The band gap is 2.38 eV for Ba₂SnS₅, 1.92 eV for SnS1.74Se0.26, 1.78 eV for Cu₃YS₃ and 2.3 eV for Cu2Ga2.4ZnS5.6.